YCo3B2
Band-gap energy: 0 eV

CoTeO4
Band-gap energy: 2.42 eV

CoSb3
Band-gap energy: 0.23 eV

PdCoO2
Band-gap energy: 0 eV

BaCoSO
Band-gap energy: 1.3 eV

ZnFe4CoO8
Band-gap energy: 1.31 eV